Laboratory data

compound, source, unit cell
"K3Ta2S11 (C2/c, 180 K)", measured, "a = 35.563 Å, b = 7.836 Å, c = 12.139 Å"
Rb3YF6 (I4/mmm), measured, "a = 6.55 Å, c = 9.4 Å, 20.16 Å³ per atom"